Eg(SrIBr) = 5.7 eV.

LaBr3 exhibits a gap of 5.3 eV.

The gap in CuBr amounts to about 2.99 eV.

The gap of NaBrO3 is about 4.85 eV.

Cs2Sn2IBr5 has a 1.71 eV gap.

Mo6S3Br6 has a gap of approximately 1.64 eV.